Take the energy gap of lithium zinc thiophosphate to be 3.38 eV. The accepted value for the energy gap of FePSe₃ is 1.3 eV. What is the energy gap of trilithium phosphate (Li₃PO₄)? It is 8.0 eV. Ti₂Te₂P has an energy gap of 0 eV. It is a metal. Zn₃(PS₄)₂ has a 3.3 eV energy gap. Take the energy gap of Rb₄Pb(PSe₄)₂ to be 2.22 eV. Another example is aluminum phosphide, with an energy gap of about 2.45 eV. What is the energy gap of InAs0.66P0.34? It is 0.7 eV. Take the energy gap of NaSnP to be about 0.95 eV. For iron diphosphide (FeP₂), E_g = 0.37 eV.